How wide is the band gap in EuZn2Sb2? It's about 0.45 eV.

With a band gap of approximately 3.81 eV, Li0.95Zn0.05Ge1.95Ga0.05N3 is a wide-gap material.